Table 5. Gap of some solids
Material	Eg (eV)
Zn0.92Cd0.08Se	2.61
Cd(SbO3)2	3.48